GaS0.37Se0.63
Band gap: 2.24 eV

InGaS3
Band gap: 2.73 eV

Sr2GaSbO6
Band gap: 3.83 eV

GaPO4
Band gap: 7.1 eV

In3GaAs4
Band gap: 0.57 eV

SrGa2O4
Band gap: 4.7 eV